DyNbO₄ has a 4.93 eV energy gap. The energy gap of Li₂HfTeO₆ (3.98 eV) is narrower than that of Tm(IO₃)₃ (4.1 eV). Take the energy gap of Y₃Al₅O₁₂ to be approximately 6.5 eV. For K₃Ta₃Si₂O₁₃, the energy gap is 4.1 eV. How wide is the energy gap in Zn₂In₂O₅? It's around 2.9 eV.